Some typical values of the band gap are 2.67 eV for CdGa₂S₂Se₂, 3.5 eV for CdGa₂O₄, 0 eV for UGa₃ and 3.75 eV for BaGa₂SiS₆.